Reported measurements

## AlNi3 (Pm-3m): Share of Fe atoms that sit on Ni sites (the rest on Al sites) in Ni75Al20Fe5, where 5 at.% Fe is added in place of Al rather than Ni
Experimental results
value: 23 %

## MnTe (P63/mmc, powder, 250 K): Reduction of the ordered Mn moment of MnTe at 250 K on going from ambient pressure to 1 GPa: 6% (positive means the moment falls; thermally reduced moment, not the saturation value)
Experimental results
value: 6 %

## Al2O3 (R-3c): change in the first interlayer spacing (outermost Al to O) of the Al-terminated (0001) surface, relative to the bulk spacing (negative is a contraction)
Experimental results
value: -51 %

## GeTe (R3m, powder): Approximate total relative change of the hexagonal c lattice constant on warming from 25 K to 300 K in unsubstituted rhombohedral GeTe (x = 0, the reference of a GeTe1-xSex series); negative means c shrinks on warming
Experimental results
value: -0.1 %

## GeTe (R3m, film): Relative increase of the c/a ratio when (0001)-oriented films are thinned from bulk-like (about 62 nm) to a few nm; c grows, a shrinks, and the cell volume stays constant within 1%
Experimental results
value: 3 %

## MoTe2 (P63/mmc): Relative shortening of the c lattice constant of 2H-MoTe2 from ambient pressure to 45.2 GPa (positive: contraction; quasi-hydrostatic silicone oil medium)
Experimental results
value: 15 %

## SiC (F-43m, powder): Decrease in volume when SiC changes from zinc blende to rocksalt (a = 3.812 A) at 67 GPa, as a percentage of the zinc blende volume at that pressure; positive means rocksalt is denser
Experimental results
value: 17.4 %

## Pd (Fm-3m, (111) face): Change of the spacing between the first and second atomic layers of Pd(111), relative to the bulk spacing, by LEED (positive is expansion; uncertainty ±1.3 percentage points)
Experimental results
value: 1.3 %

## YTaO4 (C2/c, powder): Size (unsigned) of the relative change in the unique monoclinic axis b on replacing all Ta by Nb, from YTaO4 to YNbO4; the change is nearly linear in Nb content
Experimental results
value: 0.159 %

## SiB3 (Imma, 100 K): Expansion of lattice constant b (about 12.6 Å) relative to undoped β-SiB3 when Ge replaces 19.4% of the Si atoms (not B); positive is longer
Experimental results
value: 0.37 %

## CuBiSeO (P4/nmm, polycrystal, 295 K): Shortening of the Cu-chalcogen bond when all the Se in BiCuSeO is replaced by S (BiCuSeO to BiCuSO; positive means shorter)
Experimental results
value: 3.9 %

## SrTiO3 (Pm-3m, surface, (100) face, cubic perovskite): SrO termination, rumpling s of the top layer, percent of bulk lattice constant
Experimental results
value: 4.1 %

## AlSb (F-43m, powder): Volume decrease when zinc blende AlSb transforms to the Cmcm phase on compression (onset 8.1 GPa, room temperature), in percent; positive means that the Cmcm phase is denser. Uncertainty 0.2
Experimental results
value: 19.5 %

## Sr2TaCrO6 (I4/m, powder): Degree of rock-salt Cr/Ta long-range order on the octahedral sites of Sr2CrTaO6 made by solid-state reaction, at room temperature. It is 2 x (Ta fraction on the Ta-rich site) - 1, so 100% is full rock-salt order and 0% is random. Uncertainty 1%; one as-made sample, not necessarily at equilibrium
Experimental results
value: 62 %

## BeS (F-43m, powder): Relative volume decrease of BeS at the pressure-induced transition from zinc blende to the NiAs structure, which begins at 59 GPa on loading at room temperature (positive: the NiAs phase is denser)
Experimental results
value: 11 %

## ReB2 (P63/mmc, film): Relative change of the lattice constant a (positive = expansion) on dissolving 3.5 at.% Al in a sputtered ReB2 film, (Re0.67Al0.10)B2 against Al-free Re0.85B2. The authors write Al on the Re sublattice, not on B sites; the site was not measured
Experimental results
value: 0.31 %